K2PdCl4
Forbidden gap: 1.83 eV

K2PdC2
Forbidden gap: 2.55 eV

PdCrO2
Forbidden gap: 0 eV

Pd3Te
Forbidden gap: 0 eV